Values from experiment

In the laboratory, Cs2Bi8Se13 (P21/m) shows a unit cell of 30.72 Å³ per atom.

According to lab measurements, Tm2AlSi2 (Immm) has a unit cell of a = 3.984 Å, b = 5.737 Å, c = 8.454 Å, 19.32 Å³ per atom.

In the laboratory, LaS (Fm-3m) shows a unit cell of a = 5.854 Å, 25.08 Å³ per atom.

According to lab measurements, Na2B2S5 (Pnma) has a unit cell of a = 12.545 Å, b = 7.441 Å, c = 8.271 Å, 21.45 Å³ per atom.

According to lab measurements, Gd3Al19Ni5 (Cmcm) has a unit cell of a = 4.089 Å, b = 15.993 Å, c = 27.092 Å, 16.41 Å³ per atom.

In the laboratory, Ba2ScIrO6 (Fm-3m, powder, 4 K) shows a unit cell of a = 8.135 Å.

In the laboratory, Fe1.05Te (P4/nmm, 300 K) shows a unit cell of a = 3.822 Å, c = 6.285 Å.

According to lab measurements, BaZnTe2O7 (Ama2, 296 K) has a unit cell of a = 5.55 Å, b = 15.316 Å, c = 7.31 Å, 14.12 Å³ per atom.

In the laboratory, Eu2Si (Pnma) shows a unit cell of a = 7.821 Å, b = 5.047 Å, c = 9.385 Å, 30.87 Å³ per atom.

In the laboratory, C17H10S (P21/c, 173 K) shows a unit cell of 10.19 Å³ per atom.

According to lab measurements, Ti0.8Nb0.8Hf0.4AlC (P63/mmc) has a unit cell of a = 3.112 Å, c = 13.868 Å.

In the laboratory, ZnFe1.6Ga0.4O4 (Fd-3m) shows a unit cell of a = 8.421 Å.

According to lab measurements, SnH5C3I3N (Cm, 293 K) has a unit cell of 19.97 Å³ per atom.

In the laboratory, C3H3I (P-1, 190 K) shows a unit cell of 13.74 Å³ per atom.

In the laboratory, ZnH14C4P2O8 (C2/c, 150 K) shows a unit cell of 9.91 Å³ per atom.

According to lab measurements, La3AlN0.98O0.04 (Pm-3m) has a unit cell of a = 5.095 Å.